composition & method & unit cell \\
\hline
YTiGe (I4/mmm) & experiment & a = 4.049 Å, c = 15.258 Å, 20.85 Å³ per atom \\
LiCoF4 (P21/c, powder, 170 K) & experiment & a = 5.435 Å, b = 4.653 Å, c = 5.539 Å \\
Cr2HgO4 (Fd-3m, 293 K) & experiment & a = 8.644 Å, 11.53 Å³ per atom \\
Ag0.95Zn0.05 (Fm-3m) & experiment & a = 4.08 Å \\